## FeHO2 (Cmc21, at 294 K, by Mössbauer spectroscopy, on a powder, for Fe)
Experimental results
quadrupole splitting: 0.53 mm/s